Rb is a metal, with no bandgap.

What is the bandgap of RbGeBr₃? It is approximately 2.74 eV.